Some typical values of the band gap are 3.6 eV for Fe₂B₂O₅, 0 eV for Zr₂Fe, 0.35 eV for KFeS₂ and 0.78 eV for FeAsS.